- CdSe0.25S0.75 (P63mc): refractive index (experimental) 2.32
- K2MgS2O14H12 (P21/c, powder, at 589 nm, greatest principal value): refractive index (experimental) 1.472
- Hg2Cl2 (I4/mmm, at 671 nm, in the basal plane): refractive index (experimental) 1.956
- CO2 (Pa-3, film, at 670 nm, 70 K): refractive index (experimental) 1.4
- CaMgSi2O6 (C2/c, powder, at 589 nm, middle principal value): refractive index (experimental) 1.68
- GaAs (F-43m, film, at 1300 nm, zinc blende, 293 K): refractive index (experimental) 3.405
- C (Fd-3m, at 589.3 nm): refractive index (experimental) 2.4173
- AgGaS2 (I-42d, at 10500 nm, in the basal plane): refractive index (experimental) 2.3486